[lab-measured] MgSiO3 (Pbca, elastic): Debye temperature = 732 K